Reported measurements

compound & method & heat capacity [J/(mol K)] \\
\hline
TiN (Fm-3m, 298 K) & experiment & 37 \\
InP (F-43m, 298.15 K) & experiment & 45 \\
Ca3Fe2Si3O12 (Ia-3d, 298.15 K) & experiment & 352 \\
Li3N (P6/mmm, alpha, hexagonal, 295 K) & experiment & 74 \\
HfZrTaNbC4 (Fm-3m, 295 K) & experiment & 136 \\
InN (P63mc, 297 K) & experiment & 39 \\
TaAlO4 (C2/m, polycrystal, 273 K) & experiment & 97 \\
CsPbI3 (Pnma, powder, delta (room-temperature polymorph), 298.15 K) & experiment & 129 \\